Gap
- Li₂PdO₃: 2.29 eV
- Dy₂O₃: 5.0 eV